lanthanum chromium triantimonide
Band-gap energy: 0 eV

trimagnesium diantimonide (Mg3Sb2)
Band-gap energy: 0.82 eV

aluminum antimonide (AlSb)
Band-gap energy: 1.6 eV

LaRu4Sb12
Band-gap energy: 0 eV

cerium diantimonide
Band-gap energy: 0 eV

TlSbP2S6
Band-gap energy: 2.34 eV

SbNbO4
Band-gap energy: 3.1 eV

V3Sb2
Band-gap energy: 0 eV

scandium oxide (Sc2O3)
Band-gap energy: 6.0 eV

praseodymium scandium oxide
Band-gap energy: 4.74 eV